Table 2. Band-gap energy of some solids
Material	Eg (eV)
ScAlAu2	0
Sr4Sc2O6Ni2P2	0
cerium scandate	2.91
Rh4Sc5Si10	0
CdSc2S4	2.3
Ba3Sc2Cu2S2O5	3.27
ScPdSi	0
CoSc	0
ScV0.2P0.8O4	4.18
ScNiSb	0.38